For yttrium oxysulphide (Y2O2S), $E_g$ = 4.7 eV. Another example is Dy4O4Se3, with a band gap of about 1.32 eV.